EuGePt is metallic, so its forbidden gap is 0 eV. UPt4Ge12 is a metal, with no forbidden gap. Nb5OPt3 is a metal ($E_g$ = 0 eV). CePtIn has a forbidden gap of 0 eV. It is a metal. CaPtIn2 is metallic, so its forbidden gap is 0 eV. InPt3 is a metallic conductor, and has no forbidden gap.